Al2Cu
Gap: 0 eV

CuTa2O6
Gap: 2.4 eV

Cu2CdSiS4
Gap: 2.45 eV

CuAlBr3Cl
Gap: 4.39 eV

CuAlS2
Gap: 3.5 eV

CuCo2O4
Gap: 1.38 eV

Cu(NCS)2
Gap: 1.3 eV

EuCu2SiS4
Gap: 2.36 eV

CuFe2Ge2
Gap: 0 eV

Cu0.735Ga0.71Ge0.285S2
Gap: 2.11 eV